Measured properties

When TaC (Fm-3m, polycrystal, 98.3% dense, load 9.8 N) is measured, the Vickers hardness is 13.9 GPa.
Researchers measured SrSmCuS3 (Pnma, polycrystal) and found that its Vickers hardness is 2.7 GPa.
When UB4 (P4/mbm) is measured, the Vickers hardness is 24.5 GPa.
When TiO2 (P42/mnm, load 0.98 N) is measured, the Vickers hardness is 9.81 GPa.
When MnB (Pnma) is measured, the Vickers hardness is 20.1 GPa.
When FeCo2Ge (Fm-3m, polycrystal, load 1.96 N) is measured, the Vickers hardness is 5.75 GPa.
Researchers measured VCrNbMoTaB5 (Cmcm, 99.4% dense, load 9.8 N) and found that its Vickers hardness is 24.3 GPa.
When MgAl2O4 (Fd-3m, load 0.98 N) is measured, the Vickers hardness is 15.5 GPa.
When LiTaO3 (R3c, (0001) face, load 10 N) is measured, the Vickers hardness is 6 GPa.
When NdSF (P4/nmm) is measured, the Vickers hardness is 4.46 GPa.
Researchers measured ZrN (Fm-3m) and found that its Vickers hardness is 12 GPa.
Researchers measured GaCuS2 (I-42d, polycrystal) and found that its Vickers hardness is 4.31 GPa.